Bandgap
- As₂O₃: 4.0 eV
- EuAuAs: 0 eV
- GeAs₂: 1.06 eV
- As₂Se₃: 2.1 eV
- BaZn₂As₂: 0.23 eV
- MnAs₃H₄S₆N: 2.08 eV
- CaCsFe₄As₄: 0 eV
- IrSi₃As₃: 1.2 eV
- CoAs₂: 0.35 eV
- Ca₂CdAs₂: 1.0 eV